The accepted value for the forbidden gap of Cu2MnGeS4 is about 2.21 eV.

The valence and conduction bands of Na2GeSe3 are separated by around 2.6 eV.